Some typical values of the band gap are 1.2 eV for GdMnO3 and 3.55 eV for TaAgSe2O7.